Table 6. Band gap of some solids
Material	E_g (eV)
K2BaP2S6	4.1
AgHgPS4	2.63
Ag2SO3	3.31
Na2Zn2S3	3.6
Co3In2S2	0
Er2S3	2.58
BaMnSnS4	1.9
Hg3S2Cl2	2.56
HfS2	1.96
Ba2ThS6	2.46